Table 9. Band gap of some solids
Material	E_g (eV)
Bi2Rb	0
DyV2BiO8	2.66
BiGaTeO6	3.49
Al2Ag2Bi2S3Cl8	2.2